Reported measurements

formula, source, Knoop hardness [GPa]
MgB7 (Imma), experimental, 20
"Ca3Al2(SiO4)3 (Ia-3d, polycrystal, load 0.98 N)", experimental, 11